composition, source, unit cell
Ag3AsS3 (C2/c), measured, "a = 12.02 Å, b = 6.262 Å, c = 17.08 Å"
"NaGa2Au4 (P21/c, 293 K)", measured, 18.04 Å³ per atom
"CuAl0.25Cr0.75O2 (R-3m, 295 K)", measured, "a = 2.948 Å, c = 17.05 Å"
"C8H8BiCl3N4 (P-1, 100 K)", measured, 13.29 Å³ per atom
Ta3Sn (Pm-3n), measured, "a = 5.276 Å, 18.36 Å³ per atom"
"ErNi4B (P6/mmm, powder, 295 K)", measured, "a = 4.957 Å, c = 6.932 Å"
Cs3Cr2Cl9 (P63/mmc), measured, "a = 7.217 Å, c = 17.91 Å, 28.85 Å³ per atom"
"Co2B (I4/mcm, tetragonal I4/mcm, 0 K)", measured, "a = 4.997 Å, c = 4.213 Å"
"VH13C2S2N2O10 (P21/c, 293 K)", measured, 9.01 Å³ per atom
"Cs2HgSb4S8 (P-1, 296 K)", measured, 30.05 Å³ per atom
"C11H8BrN3O (P-1, 120 K)", measured, 10.68 Å³ per atom
BaCr2PO13 (P-1), measured, 17.18 Å³ per atom